Measured properties

In the laboratory, PuB8O17 (Cc, 100 K) shows a unit cell of 11.35 Å³ per atom.